LiBaF3 is an insulator with a band gap of 9.8 eV.

Consider AgF2, which has a band gap of 2.2 eV.

Pb2Ti4O9F2 (Eg = 3.0 eV) is a semiconductor.

The accepted value for the band gap of MgF2 is around 12.2 eV.